Values from experiment

- Ru (P63/mmc, film): Mean volume per Fe atom in the hexagonal close-packed Fe layers of epitaxial Fe/Ru superlattices, the Fe being pseudomorphic on Ru (from superlattices grown on (0001) and (11-22) Ru): value (lab-measured) 12.8 A^3 per Fe atom
- Ru (P63/mmc, film): Volume per Fe atom in the hexagonal Fe layers of a (0001) Fe/Ru superlattice, from the measured a and c, approximate; it is 14% larger than in hcp Fe: value (lab-measured) 12.87 A^3 per Fe atom